Consider CdTiO3, which has a bandgap of approximately 2.8 eV. For CsTaWO6, $E_g$ = 3.5 eV. The bandgap is 6.0 eV in Y3Sc2Al3O12, against 4.98 eV in (Al0.17Ga0.83)2O3. LaMg0.6667Ta0.3333O3 has a wider bandgap (4.6 eV) than Pb3MgNb2O9 (3.41 eV). It takes about 2.67 eV to lift an electron across the bandgap of PbFe0.5Nb0.5O3. Another example is In2O3(ZnO)3, with a bandgap of 2.6 eV. Consider SmTaO4, which has a bandgap of 3.68 eV. For La2CrO6, $E_g$ = 2.39 eV.